Band gap
- CuBi2O4: 1.75 eV
- silver bismuth diselenide: 0.6 eV